iodine
Band gap: 1.3 eV

mercuric bromoiodide
Band gap: 2.7 eV

cesium magnesium triiodide (CsMgI3)
Band gap: 4.8 eV

zinc(II) iodide (ZnI2)
Band gap: 4.75 eV

Sn2SbS2I3
Band gap: 1.5 eV

AuIn
Band gap: 0 eV

InAs0.4Sb0.6
Band gap: 0.1 eV

Ce2CoIn8
Band gap: 0 eV

Ga0.90In0.10Se
Band gap: 1.92 eV

Ca5In2Sb6
Band gap: 0.64 eV